| Compound | Eg (eV) |
|---|---|
| LaSeF (P4/nmm) | 2.2 |
| CdSe0.4Te0.6 | 1.4 |
| FeSe2 | 0.9 |
| FeNb4Se8 | 0 |
| SnS1.2Se0.8 | 1.71 |
| Ho4O4Se3 | 1.34 |